composition & method & unit cell \\
\hline
Cu0.925In0.925Mn0.15Se2 (I-42d) & experiment & a = 5.792 Å, c = 11.635 Å \\